Ga2.5As1.5Se1.5 has a 1.6 eV band gap. V2AsC is metallic, so its band gap is 0 eV. The conduction band of As0.72P0.28 lies around 0.17 eV above its valence band. GeAs2 has a 1.06 eV band gap.